How wide is the gap in Rb3Ta2AsS11? It's around 2.21 eV. Consider TaON (P21/c), which has a gap of 2.4 eV. Ti0.2Ta0.8S2 is a metal (E_g = 0 eV). It takes approximately 3.2 eV to lift an electron across the gap of Sr3Ti2O7. SrAuSi3 is metallic, so its gap is 0 eV. The valence and conduction bands of Ag2SrSiS4 are separated by 2.08 eV. The valence and conduction bands of Sr2Mg(BO3)2 are separated by approximately 7.21 eV. What is the gap of SrSiN2? It is about 4.2 eV. Sr3Al2O6 (E_g = 6.3 eV) is an insulator. BaSrTa2(NO2)2 exhibits a gap of 1.95 eV.